Pd (Fm-3m, on an annealed sample) by measurement -> positron lifetime 110 ps
Fe (Im-3m) by measurement -> positron lifetime 108 ps
ZnTe (F-43m) by measurement -> positron lifetime 266 ps